composition, source, band gap [eV]
"SrTi0.97Zr0.03O3 (Pm-3m, UV-visible absorption onset)", lab-measured, 3.15